Experimental results

| composition | value [meV/atom], experimental |
|---|---|
| Rh (Fm-3m, 1100 K): Enthalpy of mixing of the disordered fcc alloy Rh0.5Pt0.5 (50 at.% Pt in Rh) from pure Rh and Pt at 1100 K, per atom of alloy. Negative means mixing releases heat | -28.4 |